LiCoCrF6 (P42/mnm) by measurement -> unit cell a = 4.635 Å
La2SiO5 (P21/c, powder, monoclinic X1, P21/c setting, 298 K) by measurement -> unit cell a = 9.332 Å, b = 7.509 Å, c = 7.033 Å
La2ZnIrO6 (P21/c, powder, 300 K) by measurement -> unit cell a = 5.599 Å, b = 5.682 Å
C2H5O2N11 (P-1, 153 K) by measurement -> unit cell 10.44 Å³ per atom
Zr5In2Ni5Sb3 (F-43m) by measurement -> unit cell a = 6.101 Å
LiH2NO3 (P21/c) by measurement -> unit cell 10.53 Å³ per atom
Ba2ScIrO6 (Fm-3m, powder, 295 K) by measurement -> unit cell a = 8.145 Å
Ni0.31Au0.69 (Fm-3m, nanostructure) by measurement -> unit cell a = 3.92 Å
Fe0.25Pd0.75 (Fm-3m, disordered Cu type, 297 K) by measurement -> unit cell a = 3.851 Å
FeC6O2N10H8S2 (C2/c, 173 K) by measurement -> unit cell 12.50 Å³ per atom
GdH2 (Fm-3m) by measurement -> unit cell a = 5.303 Å
LaAl0.1Ni0.9O3 (R-3c, 295 K) by measurement -> unit cell a = 5.444 Å, c = 13.14 Å
SmGaSb2 (C2221, 295 K) by measurement -> unit cell a = 4.309 Å, b = 22.093 Å, c = 4.332 Å, 25.77 Å³ per atom
TiFe2 (P63/mmc, powder) by measurement -> unit cell a = 4.793 Å, c = 7.81 Å
Cu2Cd0.949Sn0.952Ga0.004Se3.80 (I-42m, 295 K) by measurement -> unit cell a = 5.829 Å, c = 11.405 Å
KBi2 (Fd-3m) by measurement -> unit cell a = 9.522 Å
C8H5Br6 (P-1, 298 K) by measurement -> unit cell 17.33 Å³ per atom
Sr2Co1.1Mo0.9O6 (I4/m) by measurement -> unit cell a = 5.578 Å, c = 7.947 Å
CaI2 (P-3m1) by measurement -> unit cell a = 4.48 Å, c = 6.96 Å
Bi2S3 (Pnma) by measurement -> unit cell a = 11.345 Å, b = 3.994 Å, c = 11.193 Å, 25.36 Å³ per atom
FeH12C2N2Cl4 (Pccn, 105 K) by measurement -> unit cell a = 7.156 Å, b = 7.156 Å, c = 19.05 Å, 11.61 Å³ per atom
CaH12Br2O6 (P321) by measurement -> unit cell a = 8.164 Å, c = 4.016 Å, 11.04 Å³ per atom
KMgPH12O10 (Pmn21) by measurement -> unit cell a = 6.892 Å, b = 6.166 Å, c = 11.139 Å, 9.47 Å³ per atom
Ba2YSbO6 (Fm-3m) by measurement -> unit cell a = 8.403 Å
Na0.84Li0.16VO3 (C2/c) by measurement -> unit cell a = 10.446 Å, b = 9.315 Å, c = 5.869 Å
SrEuCoO4 (I4/mmm, 298 K) by measurement -> unit cell a = 3.753 Å, c = 12.179 Å
Ca3.33Nd0.67Bi3 (I-43d, cubic anti-Th3P4, 200 K) by measurement -> unit cell a = 9.609 Å
MgVBiO5 (P21/c) by measurement -> unit cell a = 5.305 Å
HfF4 (C2/c) by measurement -> unit cell 11.89 Å³ per atom
FeSe2 (Pnnm, 198 K) by measurement -> unit cell a = 4.788 Å, b = 5.778 Å, c = 3.582 Å, 16.52 Å³ per atom
HgTe (F-43m) by measurement -> unit cell a = 6.48 Å, 34.01 Å³ per atom
LiYF4 (I41/a, nanostructure) by measurement -> unit cell a = 5.171 Å, c = 10.741 Å